| Crystal | $E_g$ (eV) |
|---|---|
| Li2La2Ti3O10 | 3.64 |
| La2CaB10O19 | 8.3 |
| lanthanum sulfide | 2.8 |
| LaCoGe3 | 0 |
| NaLa(WO4)2 | 4.07 |
| lithium zinc thiophosphate (LiZnPS4) | 3.38 |
| LISe | 2.86 |
| Li0.016Ni0.984O | 3.85 |
| LiMgP | 2.43 |
| metallic lithium | 0 |